The bandgap of In4S5 is 0.9 eV.

How wide is the bandgap in La0.92Bi1.08S3? It's 0.98 eV.